RbOs2O6 is a metallic conductor, and has no band gap. In2Ge2O7 exhibits a band gap of about 4.43 eV. NiMoO4 (C2/m) is known to have a band gap of about 2.2 eV. The band gap of CaTiO3 is 3.5 eV. The band gap of NbAgSe2O7 (3.12 eV) is narrower than that of Bi2O2(OH)(NO3) (3.24 eV). ThTeO has a band gap of 1.45 eV. Ag2WO4 exhibits a band gap of 3.21 eV. For Ti4Ir2O, the band gap is zero. What is the band gap of Al4SiO8? It is 7.7 eV.